Cs₂Nb₄O₁₁ has a bandgap of around 3.7 eV.

Cs₂Te is characterized by a bandgap of approximately 3.3 eV.

The valence and conduction bands of Cs₂HgSn₃Se₈ are separated by about 1.96 eV.

CsBi₄Te₆ and Cs3Sb0.26Bi1.74Cl9 have bandgaps of 0.1 and 2.95 eV, respectively.

The valence and conduction bands of CsVO₃ are separated by 3.1 eV.